What is the band gap of Nb0.6Ru0.4? It has none, as it is a metal. NbCu₃Se₄ has a 2.14 eV band gap. CsLa₂Ti₂NbO₁₀ exhibits a band gap of 3.85 eV. Sr₂GaNbO₆ is known to have a band gap of around 3.8 eV.